For ZnS0.5Te0.5, E_g = 2.36 eV. Take the band gap of ZnGeN2 to be about 3.3 eV. It takes 1.66 eV to lift an electron across the band gap of ZnSnP2 (chalcopyrite). Na2ZnGe2S6 is characterized by a band gap of approximately 3.25 eV. Na6ZnSe4 has a band gap of 3.0 eV. For ZnS2, E_g = 2.7 eV. Zn2NBr has a 3.28 eV band gap. ZnCd4Te5 has a band gap of 1.64 eV. UIr2Zn20 is a metal, with no band gap. SrZnSnS4 (E_g = 2.83 eV) is a semiconductor.